TaAgSe2O7 is characterized by a band gap of 3.55 eV. GaInO3 possesses a band gap of 3.3 eV.